The band gap is 5.05 eV in Ca2SnO4, against 2.0 eV in La5Cu6.33O4S7. Bi2W2O9 has a band gap of approximately 3.0 eV. The band gap of Gd3WO6Cl3 is around 3.65 eV. Another example is LiB3O5, with a band gap of 7.78 eV. RbZn2BBr2O3 is an insulator. Its band gap is around 5.79 eV.